Some typical values of the energy gap are 0 eV for CuRh₂S₄ and 2.04 eV for Tl₆SI₄.